| compound | value [meV per % biaxial strain], measured |
|---|---|
| GaSe (R3m, 298 K): Slope of the band gap (room-temperature photoluminescence peak) with biaxial strain in the (0001) plane, tensile strain positive: the gap falls by 275.4 meV for each 1% of tension | -275.4 |